Experimental results

formula, source, value [eV]
"GaN (F-43m, film, 300 K): Band-gap bowing parameter b of zinc-blende In(x)Ga(1-x)N, from a quadratic fit to room-temperature gaps for x = 0 to 1; positive b means the gap lies b*x(1-x) below the straight line between the end members", experimental, 1.4
"Zn (P63/mmc): Formation energy of a Zn vacancy in zinc single crystals, from the positron-trapping threshold temperature (±0.01 eV; positive means it costs energy to form)", experimental, 0.52
"GaP (F-43m, film, 4 K): Lowest emission energy (spatially indirect, type II gap) of a GaAs/GaP (001) superlattice with unequal layers, 18.4 A of GaAs and 14.0 A of GaP per period, at 4 K", experimental, 1.73
"ZnTe (F-43m): p-d exchange energy N0*beta between valence-band holes and the spins of Mn on Zn sites in Zn1-xMnxTe, which sets the valence-band spin splitting per unit Mn fraction and mean Mn spin (negative: antiferromagnetic coupling)", experimental, -1.1
"GaCuS2 (I-42d, film): Optical (sub-gap absorption) energy of the Fe-induced intermediate band in CuGa1-xFexS2 with x = 0.025 (2.5% of Ga replaced by Fe); the undoped film's direct gap is 2.43 eV", experimental, 1.82
"MgO (Fm-3m): Migration energy (barrier to thermal motion, approximate) of oxygen interstitials in MgO, from the thermal annealing of electron-irradiation defects", experimental, 1.6
"CdTe (F-43m): Band-gap bowing parameter b of CdTe(1-x)S(x), S replacing Te, in Eg = (1-x)Eg(CdTe) + x Eg(CdS) - b x(1-x); one b for the whole CdTe-CdS range, not the dilute limit. Positive b puts the gap below the straight line, so a little S lowers CdTe's gap (measured by K. Wei, Pollak et al. 1999)", experimental, 1.84
"Pd (Fm-3m): Formation enthalpy of one vacancy in fcc Pd (positive means it costs energy), deduced indirectly from thermal diffusivity", experimental, 1.5
"GaAs (F-43m): Position of the resonant, DX-like level of the Te donor in heavily Te-doped GaAs, measured upward from the conduction band minimum (positive means above the minimum); approximate", experimental, 0.45
"ZnS (F-43m, film): Zero-phonon energy of the internal 4T1 to 6A1 (d-d) emission of dilute Mn2+ in ZnS, i.e. the height of the ion's first excited state above its ground state (not the host's band gap)", experimental, 2.215
"GaSe (P63/mmc): Donor level in Cd-doped GaSe, as its depth below the conduction-band bottom (positive = inside the gap), from the 1.62 eV donor-to-acceptor emission that appears with Cd doping; the donor is not identified as Cd on a Ga site", experimental, 0.37
AgBr (Fm-3m): Formation energy of one silver Frenkel pair in AgBr (a separated Ag vacancy plus Ag interstitial); positive means it costs energy, experimental, 1.06
"ZnCdS2 (F-43m, nanostructure, 295 K): Photon energy of the room-temperature photoluminescence band that the authors assign, following earlier literature, to an electron at a sulfur vacancy recombining with the valence band, in 4.3 nm cubic Zn0.5Cd0.5S nanocrystals with an optical gap of 2.85 eV (an optical transition energy, not a formation energy)", experimental, 2.21
"AlN (P63mc, film, 295 K): Band-gap bowing parameter b of Al(1-x)In(x)N in the dilute limit x -> 0, with Eg = (1-x)Eg(AlN) + x Eg(InN) - b x(1-x), Eg(AlN) = 5.936 eV and Eg(InN) = 0.65 eV; positive means In lowers the gap below the linear interpolation, and b falls as x rises (data for x below 0.11)", experimental, 25.4
"ZnSe (F-43m): Migration energy (positive barrier to hopping) of tetrahedral interstitial Li in ZnSe, derived from the measured lattice sites of dilute implanted 8Li between 180 and 550 K", experimental, 0.5
GaAgS2 (I-42d): Band-gap bowing parameter b of CuxAg1-xGaS2 (Cu replacing Ag) over the whole alloy range; positive b means the gap lies b·x(1-x) below the straight line between AgGaS2 and CuGaS2, experimental, 0.8
"InP (F-43m): Bowing parameter b of the direct gap of In1-xGaxP at low temperature, E0(x) = (1-x)E0(InP) + xE0(GaP) - b x(1-x); positive b means the gap rises with Ga less than linear interpolation gives", experimental, 0.42
"ZnTe (F-43m, 4.2 K): Photon energy of the no-phonon line of the internal d-d emission 4T2(F) to 4T1(F) of neutral substitutional V2+ (d3) on the Zn site in ZnTe at 4.2 K (a transition within the dopant, not the band gap); nominally 1000-7000 ppm V", experimental, 0.503
"GaCuS2 (I-42d): Approximate acceptor ionisation energy of the Cu vacancy (the presumed intrinsic acceptor) in CuGaS2, above the valence-band maximum, in the low-concentration limit", experimental, 0.12
"TiO2 (Pbcn, powder): Band gap of anatase TiO2 (indirect, about 3.2 eV), against about 3.18 eV (indirect) for Pbcn TiO2-II in the same study. The value is anatase's gap itself, not a difference: changing from Pbcn to anatase leaves the gap almost unchanged (about 0.02 eV higher)", experimental, 3.2
"PbO (Pbcm, film): Band gap of tetragonal P4/nmm PbO (litharge). Orthorhombic Pbcm PbO (massicot) gives 2.6 eV in the same study, so the gap narrows on going from Pbcm to P4/nmm", experimental, 2
"BaTiO3 (Pm-3m, powder): Formation enthalpy of the BaO partial Schottky defect (a Ba vacancy with its compensating O vacancy, not an isolated vacancy) in BaTiO3 equilibrated in air at high temperature; positive means it costs energy", experimental, 2.32
"GaN (P63mc, film): Burstein-Moss shift of the optical edge of GaN with about 1e20 cm-3 Ge relative to undoped GaN (positive: to higher energy), fitted as a rigid shift of the refractive-index spectrum to ellipsometry data, which the authors trust more than their reflectometry", experimental, 0.059
"GaN (P63mc, film, (10-10) face): Upward band bending at the clean, bare (10-10) surface of thick n-type wurtzite GaN (about 5e16 electrons per cm3): the band edges lie 0.6 eV higher at the surface than in the interior, relative to the Fermi level (positive means upward, with electron depletion)", experimental, 0.6